Reported measurements

- Na0.968Ca0.032Al0.968Mg0.032Si2O6 (C2/c): elastic constant C15 (measured) 5.4 GPa